The bandgap of InOOH (3.7 eV) is narrower than that of LaTa₃O₉ (3.87 eV). Cobalt gallate (CoGa₂O₄) has a bandgap of approximately 3.55 eV. It takes 0.4 eV to lift an electron across the bandgap of lithium nickelate. V₂PbO₆ and gallium orthophosphate have bandgaps of 2.6 and 7.1 eV, respectively. Consider tellurium(VI) oxide (TeO₃), which has a bandgap of 3.25 eV. TaON (P21/c) is known to have a bandgap of about 2.4 eV. With a bandgap of about 2.67 eV, PbSbO₂Br is a semiconductor. The bandgap in Sr₂ZnCu₂(SeO)₂ amounts to approximately 2.16 eV.